Table 4. Gap of some solids
Material	$E_g$ (eV)
Ag2BaGeSe4	1.57
CrAg(PS3)2	1.32